Na3N (Pm-3m, 293 K) by measurement -> unit cell a = 4.725 Å, 26.37 Å³ per atom
SrLiAlSb2 (P-3m1) by measurement -> unit cell a = 4.584 Å, c = 7.697 Å
CoHg2Sb2H24C6S6N6 (C2/c, 296 K) by measurement -> unit cell 11.66 Å³ per atom
EuCuO2 (R-3m) by measurement -> unit cell a = 3.63 Å, c = 17.07 Å, 16.23 Å³ per atom
Tl3AsS3 (R3m) by measurement -> unit cell a = 9.571 Å, c = 6.989 Å
NiSi (Pmmn, powder) by measurement -> unit cell c = 4.701 Å
Na2C2O7N8H6 (C2, 153 K) by measurement -> unit cell 10.41 Å³ per atom
RbAl3P6O20 (C2221) by measurement -> unit cell a = 9.876 Å, b = 12.885 Å, c = 11.919 Å, 12.64 Å³ per atom
Nd3AlN (Pm-3m, powder) by measurement -> unit cell a = 4.941 Å
Ca2S2O9 (P31) by measurement -> unit cell a = 6.931 Å, c = 12.736 Å, 13.59 Å³ per atom
CaMg2Sb2 (P-3m1) by measurement -> unit cell a = 4.66 Å, c = 7.58 Å, 28.51 Å³ per atom
BaCa2C2O6F2 (Cmcm) by measurement -> unit cell a = 12.501 Å, b = 5.846 Å, c = 9.443 Å, 13.27 Å³ per atom